Reported measurements

| composition | unit cell, experimental |
|---|---|
| EuNi1.64Sb2 (I4/mmm, 295 K) | a = 4.354 Å, c = 10.631 Å |
| KCl0.3Br0.7 (Fm-3m) | a = 6.505 Å |
| YCo4Ga (P6/mmm, 295 K) | a = 4.999 Å, c = 4.016 Å |
| CrSb2 (Pnnm, marcasite) | a = 6.025 Å, b = 6.871 Å |
| FeCuO2 (R-3m, 3-layer polytype, powder) | a = 3.036 Å, c = 17.162 Å |
| Bi4Ti2.97Nb0.03O12 (Aea2, doped, orthorhombic Aurivillius, Aba2 setting, 298 K) | a = 5.411 Å, b = 32.828 Å, c = 5.448 Å |
| IrTe2 (P-3m1, powder, 300 K) | a = 3.93 Å, c = 5.399 Å |
| GaSb (F-43m, film) | a = 6.093 Å |
| LiNi0.5Mn0.3Co0.2O2 (R-3m, powder, layered alpha-NaFeO2 type, rhombohedral, hexagonal setting) | a = 2.873 Å, c = 14.268 Å |
| Ce4Mo2O11 (P42/n, 294 K) | a = 12.906 Å, c = 5.619 Å, 13.77 Å³ per atom |
| SrRu2P2 (I4/mmm) | a = 4.033 Å, c = 11.135 Å |
| C5H3Te (P-1, 298 K) | 13.11 Å³ per atom |
| Cs3SbS4 (Pnma, 298 K) | a = 9.94 Å, b = 11.667 Å, c = 9.991 Å, 36.21 Å³ per atom |
| C5H3Se (P-1, 298 K) | 12.25 Å³ per atom |
| Tm0.986PdIn2.014 (I4mm) | a = 13.588 Å, c = 9.084 Å |
| V0.74Al0.26 (Im-3m) | a = 3.068 Å |